Some typical values of the band gap are 1.84 eV for BiOBr0.625I0.375, 4.39 eV for CuAlBr₄, 1.6 eV for Pb₄SeBr₆, 3.71 eV for H₄Pb₃C₄Br₄O₄, 3.5 eV for NiBr₂, 1.56 eV for Cs₂Sn₂Br₃I₃, 5.7 eV for SrIBr, 3.55 eV for Cs2SnCl2.68Br3.32, 2.0 eV for Pb₇S₂Br₁₀ and 1.86 eV for Bi₂BrIO₂.